Na2Zn2S3 possesses a band gap of approximately 3.6 eV.

E_g(Na4MgSi2Se6) = 2.85 eV.

E_g(Na2HC3N3O3) = 5.06 eV.

Na2Cr3As3 is a metallic conductor, and has no band gap.

How wide is the band gap in NaInS2? It's 2.3 eV.

Vanadium nitride is metallic, so its band gap is 0 eV.